LaMg₂ is metallic, so its forbidden gap is 0 eV.

With a forbidden gap of about 3.3 eV, LaI₃ is a wide-gap material.

LaAlGe is metallic, so its forbidden gap is 0 eV.

LaGe has no forbidden gap: it is a metal.

Ge₅Ir₃La₂ is a metal ($E_g$ = 0 eV).

What is the forbidden gap of LaH₂? It has none, as it is a metal.

It takes 3.79 eV to lift an electron across the forbidden gap of CaLa₄Ti₄O₁₅.

The conduction band of La₂Se₃ lies 2.3 eV above its valence band.

The forbidden gap is 4.7 eV in BaLa₂ZnO₅, against 1.5 eV in LaZnPO.